The bandgap in BaSrInO₃F amounts to 4.08 eV.

Barium digermanide (BaGe₂) and BaSiN₂ have bandgaps of 1.0 and 4.1 eV, respectively.

How wide is the bandgap in Ba1.764H2.529I? It's about 3.1 eV.

BaFe₂Al₉ is a metallic conductor, and has no bandgap.

Ba₂ScSbO₆ possesses a bandgap of about 4.2 eV.